Strontium gallate has a band gap of 4.7 eV.

Take the band gap of In1.6Ga0.4HgSe4 to be 1.69 eV.

Consider thallium gallium selenide (TlGaSe2), which has a band gap of 1.93 eV.

Zn0.9Ge0.9Ga0.2N2 is characterized by a band gap of 3.05 eV.

With a band gap of approximately 1.77 eV, GaSe0.32Te0.68 is a semiconductor.

The accepted value for the band gap of CuGa0.95In0.05Se2 is 1.65 eV.

The accepted value for the band gap of Al0.2Ga0.8Sb is around 0.94 eV.

LaGa2 is a metal (Eg = 0 eV).

Another example is (Al0.17Ga0.83)2O3, with a band gap of 4.98 eV.

PuCoGa5 is metallic, so its band gap is 0 eV.